Mo0.5Tc0.5 is a metal, with no band gap. It takes approximately 1.2 eV to lift an electron across the band gap of FeZnMo3O8. Eg(Gd2MoO6) = 3.28 eV. Mo8Ga41 has no band gap: it is a metal. MgMo6S8 has a band gap of 0 eV. It is a metal. MoTe2 has a 1.0 eV band gap.